Some typical values of the forbidden gap are 2.24 eV for GaS0.37Se0.63, 3.04 eV for Cu₂SrSiS₄, 2.44 eV for Cu3NbS3.4Se0.6, 2.3 eV for La₃GaS₅O, 0.9 eV for IrS₂ and 1.06 eV for CuSbPbS1.5Se1.5.